With a band gap of about 4.0 eV, La2NiO4 is a wide-gap material. The band gap of UNi2Ga is 0 eV, as it is metallic. For FeNiSb6, the band gap is 0.16 eV. What is the band gap of CsNi2Se2? It has none, as it is a metal. Bismuth nickel oxide (BiNiO3) possesses a band gap of 1.1 eV. CeNiIn4 has no band gap: it is a metal. Ni2Mo3O8 is a semiconductor whose band gap is 1.7 eV. Neon is an insulator with a band gap of about 21.58 eV. For NdVO4 (zircon), $E_g$ = 3.72 eV. Neodymium indium oxide (NdInO3) ($E_g$ = 4.13 eV) is a wide-gap material.